## Ti1.034Fe0.877Mn0.09H2.0 (Cmmm)
Experimental results
unit cell: c = 2.83 Å